YOs3B2
Band gap: 0 eV

CH6BF4N3
Band gap: 6.42 eV